The valence and conduction bands of magnesium thioaluminate are separated by 4.14 eV. Another example is hexaindium heptasulfide, with a band gap of about 0.64 eV. BaCdGeS₄ possesses a band gap of about 2.58 eV. For (K₃I)SmB₁₂(GaS₄)₃, the band gap is about 2.35 eV. Pb₉Sb₈S₂₁ is a semiconductor. Its band gap is 1.5 eV. KSrPS₄ has a band gap of 3.92 eV. Ba₂SnS₃F₂ is a wide-gap material with a band gap of around 3.21 eV. Cu3NbS3.2Se0.8 has a band gap of 2.43 eV. Palladium phosphide sulfide (PdPS) is a semiconductor with a band gap of 1.4 eV. For BaPS₃, E_g = 4.3 eV.